Laboratory data

composition, source, value [A]
"Te2Ir (Pa-3, 390 K): Cubic lattice constant (the value itself, not a change) of pyrite-type IrTe2 with about a quarter of its Ir sites vacant (Ir3Te8), measured at 390 K, above its rhombohedral-to-cubic transition at 350 K", lab-measured, 6.4152